| Crystal | Band gap (eV) |
|---|---|
| LaRu2P2 | 0 |
| Rb2CdP2Se6 | 2.58 |
| Ag6Ge10P12 | 0.76 |
| UPS | 0 |